NaCu₂O₂ has a 2.25 eV bandgap.

La(OH)SO₄ is an insulator whose bandgap is around 5.18 eV.